Bandgap
- FeGa5U: 0 eV
- UCu5: 0 eV
- uranium arsenide (UAs): 0 eV
- UPt5: 0 eV
- MnU6: 0 eV
- cesium hexachlorouranate(IV) (Cs2UCl6): 3.17 eV
- USnAu: 0 eV
- UPS: 0 eV
- uranium dodecaboride (UB12): 0 eV
- UIr2Si2: 0 eV